Mo3Al2C
Gap: 0 eV

AlMo3
Gap: 0 eV

Al3Nb
Gap: 0 eV

ThAl3
Gap: 0 eV

Ba8Al2IrO14
Gap: 0.7 eV

UAu2Al
Gap: 0 eV